The conduction band of antimony trisulfide (Sb2S3) lies about 1.7 eV above its valence band. La3GaS5O is a semiconductor whose band gap is 2.3 eV. How wide is the band gap in Ba2ThCu2S5? It's around 1.86 eV. The valence and conduction bands of BaHf0.45Zr0.55S3 are separated by 1.88 eV. PbTe0.5Se0.35S0.15 exhibits a band gap of about 0.33 eV. Calcium monosulfide (CaS) possesses a band gap of about 4.4 eV.